$E_g$(YZnAsO) = 1.9 eV. The accepted value for the bandgap of LaMnO₃ is 1.1 eV. The conduction band of GdMnO₃ lies around 1.2 eV above its valence band. For TeO₂, $E_g$ = 3.8 eV.